For LiAsSe2, the gap is 1.06 eV. The accepted value for the gap of LiZnPS4 is about 3.38 eV. What is the gap of K3Li2Nb5O15? It is 3.2 eV. Consider LiInTe2, which has a gap of approximately 1.5 eV. It takes around 2.23 eV to lift an electron across the gap of LiCu3TiS4. Li2CdSnSe4 (E_g = 2.2 eV) is a semiconductor. The gap in LiF amounts to 13.7 eV. Another example is Li0.95Zn0.05Ge1.95Ga0.05N3, with a gap of 3.81 eV. Li3AlN2 is a wide-gap material whose gap is around 4.4 eV. Another example is Li2In2GeSe6, with a gap of 2.3 eV.